Values from experiment

According to lab measurements, BaMnO3 (R-3m, powder, 15R hexagonal perovskite, hexagonal setting, 300 K) has a unit cell of a = 5.68 Å, c = 35.37 Å. According to lab measurements, Mn2ScSbO6 (R-3, powder, corundum-related, Mg3TeO6 type, trigonal, hexagonal setting, 300 K) has a unit cell of a = 8.88 Å, c = 10.62 Å. In the laboratory, C5H7O3N3 (P21/c, 200 K) shows a unit cell of 9.7 Å³ per atom. According to lab measurements, Mn1.48Fe0.52AlB2 (Cmmm) has a unit cell of a = 2.93 Å, b = 11.05 Å, c = 2.9 Å. According to lab measurements, Co2P2O7 (C2/m, 298 K) has a unit cell of 11.4 Å³ per atom. In the laboratory, C6H4HgI2N3 (P-1, 298 K) shows a unit cell of 16.1 Å³ per atom. In the laboratory, CsSnBr3 (Pm-3m, powder, 300 K) shows a unit cell of a = 5.8 Å. In the laboratory, CaZn2Ge2 (I4/mmm) shows a unit cell of a = 4.21 Å, c = 10.85 Å, 19.2 Å³ per atom. In the laboratory, Mg(IO3)2 (P21) shows a unit cell of a = 10.95 Å, b = 5.12 Å, c = 10.96 Å. In the laboratory, FeCuH4S2O13 (P21/m) shows a unit cell of 11.6 Å³ per atom. In the laboratory, ThNF (R-3m) shows a unit cell of a = 4.01 Å, c = 20.24 Å. According to lab measurements, MgZnY0.02Fe3.98O8 (Fd-3m) has a unit cell of a = 8.43 Å. In the laboratory, NaCoO2 (R-3m, powder, rhombohedral layered, hexagonal setting, 300 K) shows a unit cell of a = 2.89 Å, c = 15.6 Å. In the laboratory, CaSe (Fm-3m, powder) shows a unit cell of a = 5.93 Å. In the laboratory, GeSnSb2Te5 (P-3m1, 9P layered trigonal) shows a unit cell of a = 4.27 Å, c = 17.42 Å. In the laboratory, LaSe (Fm-3m, powder, NaCl type (B1)) shows a unit cell of a = 6.07 Å. In the laboratory, Cu3As0.7Sb0.3S4 (I-42m, 297 K) shows a unit cell of a = 5.32 Å, c = 10.54 Å. In the laboratory, Ce2P2AuO (C2/m, 293 K) shows a unit cell of a = 15.15 Å, b = 4.25 Å, c = 9.99 Å. According to lab measurements, Er3Al3NiGe2 (P-62m, 295 K) has a unit cell of a = 6.84 Å, c = 4.15 Å, 18.7 Å³ per atom. According to lab measurements, Pb(SeCN)2 (Pnma, 100 K) has a unit cell of a = 12.48 Å, b = 4.23 Å, c = 10.65 Å. In the laboratory, BaPtSn3 (I4mm) shows a unit cell of c = 11.07 Å. In the laboratory, Ba2La2CoW2O12 (R-3, powder, 295 K) shows a unit cell of a = 5.68 Å, c = 27.37 Å. According to lab measurements, VPtSi (Pnma, powder) has a unit cell of a = 6.17 Å, b = 3.81 Å, c = 7.22 Å. According to lab measurements, NH4H2PO4 (I-42d, powder) has a unit cell of a = 7.5 Å, c = 7.55 Å. In the laboratory, TiH12N4F8 (Pccn) shows a unit cell of a = 5.48 Å, b = 13.59 Å, c = 10.94 Å, 8.1 Å³ per atom. According to lab measurements, Th (Fm-3m) has a unit cell of a = 5.08 Å, 32.9 Å³ per atom. According to lab measurements, (VO)2P2O7 (P21, monoclinic, 300 K) has a unit cell of b = 16.59 Å, c = 9.58 Å. In the laboratory, ErH6C6SNO8 (P21/c, 293 K) shows a unit cell of 11.1 Å³ per atom. In the laboratory, C11H6N2 (P-1, 100 K) shows a unit cell of 10.8 Å³ per atom. According to lab measurements, K2HgO2 (I4/mmm) has a unit cell of a = 3.92 Å, c = 13.97 Å, 21.5 Å³ per atom. According to lab measurements, CaCuGe2O6 (P21/c, 298 K) has a unit cell of 11.8 Å³ per atom. According to lab measurements, Yb5Pb3 (P63/mcm) has a unit cell of a = 9.32 Å, c = 6.93 Å, 32.6 Å³ per atom.